AgTe₃ is a metal ($E_g$ = 0 eV).

With a gap of 0.89 eV, Cu0.55Ag0.4InTe2 is a semiconductor.

Consider Sb₂Te₃, which has a gap of approximately 0.3 eV.

Rh₃Te₄ has no gap: it is a metal.

BiPdTe is a metal, with no gap.

Consider Cs₂Cd₃Te₄, which has a gap of 2.45 eV.

Ga₂SeTe₂ ($E_g$ = 1.27 eV) is a semiconductor.

Te₂V₂O₉ is characterized by a gap of 2.0 eV.

Mo₆Te₆I₂ has no gap: it is a metal.

CuTeCl is a semiconductor. Its gap is approximately 1.4 eV.